Table 5. Band gap of some solids
Material	E_g (eV)
YbFe4P12	0
ZnFe4CoO8	1.31
CrFeO3	1.67
CeFe2Al10	0.06